Laboratory data

compound, source, linear thermal expansion coefficient [10⁻⁶/K]
"BaSnO3 (Pm-3m, polycrystal, 95% dense, 300 to 1773 K)", experimental, 9.3
"Mn3Al2(SiO4)3 (Ia-3d, 298 K)", experimental, 6.4
"TiO2 (P42/mnm, polycrystal, 293 K)", experimental, 7.5
"I (Cmce, along c, 293 K)", experimental, 12.3
"PbSe (Fm-3m, 295 K)", experimental, 19.4
"KLu(WO4)2 (C2/c, powder, along c, 298 to 773 K)", experimental, 16.3
"KBr (Fm-3m, 295 K)", experimental, 39.2
"Tm (P63/mmc, polycrystal, 295 K)", experimental, 13.3
"Fe0.98Rh1.02 (Pm-3m, film, 200 nm, 300 K)", experimental, 8.17
"B6As (R-3m, powder, 298 to 1280 K)", experimental, 5.1
"Y (P63/mmc, along c, 295 K)", experimental, 19.7
"NaH3SO5 (Cc, powder, along a, 278 to 304 K)", experimental, 26